composition	unit cell (measured)
K2SnBr6 (P21/c)	a = 7.435 Å, b = 7.437 Å
TiPO4 (Cmcm)	a = 5.298 Å, b = 7.911 Å, c = 6.347 Å, 11.09 Å³ per atom
ThCu2Ge2 (I4/mmm, powder)	a = 4.152 Å, c = 10.14 Å
Pt0.5Ag0.5 (Fm-3m)	a = 3.983 Å